CsCuS6 is a semiconductor. Its gap is approximately 2.2 eV. How wide is the gap in CsCdTbSe3? It's 2.67 eV. Take the gap of Cs3Sb to be around 1.6 eV. CsHgBr3 exhibits a gap of 3.0 eV.